LaS0.254Se0.746F
Band gap: 2.28 eV

BaGa₂GeSe₆
Band gap: 2.22 eV

PbSeO₄
Band gap: 4.3 eV

Li₃Ge₃Se₆
Band gap: 2.08 eV

BeSe
Band gap: 4.2 eV

Li₂BaSnSe₄
Band gap: 2.18 eV

CsCdDySe₃
Band gap: 2.57 eV

Sr₄V₂(Se₂O₇)₃
Band gap: 2.66 eV

HgGa₂Se₄
Band gap: 1.95 eV

Ag₈SnSe₆
Band gap: 0.82 eV